| Compound | Eg (eV) |
|---|---|
| Pb0.6Ge0.4Se | 0.4 |
| Cs₄GeP₄Se₁₂ | 2.0 |